According to lab measurements, LiIr (P-6m2, powder, hexagonal, isostructural to LiRh (P-6m2)) has a unit cell of a = 2.65 Å, c = 4.399 Å.

In the laboratory, SnPb2Se3 (Fm-3m, 120 K) shows a unit cell of a = 6.059 Å.

According to lab measurements, C11H7N (P21/c, 293 K) has a unit cell of 9.59 Å³ per atom.

According to lab measurements, Mg1.76Sn (Fm-3m) has a unit cell of a = 6.758 Å.

According to lab measurements, C6H2Cl2O4 (P21/c, 100 K) has a unit cell of a = 7.534 Å.

According to lab measurements, IrO2 (P42/mnm, powder, rutile, 300 K) has a unit cell of a = 4.499 Å, c = 3.153 Å.

In the laboratory, HCS (P21/c, 293 K) shows a unit cell of 14.51 Å³ per atom.

According to lab measurements, Sr2TcO4 (I4/mmm, powder) has a unit cell of a = 3.902 Å, c = 12.72 Å.